The conduction band of CdGa2Se4 lies approximately 2.43 eV above its valence band.

Cu2I2Se6 (Eg = 1.95 eV) is a semiconductor.

Another example is Ga0.4In1.6Se3, with a bandgap of approximately 2.04 eV.

For SnSe2, the bandgap is 1.0 eV.